Y4Ti(SeO)4 is known to have a band gap of around 0.32 eV.

Pb0.67La0.22TiO3 is a wide-gap material whose band gap is approximately 3.26 eV.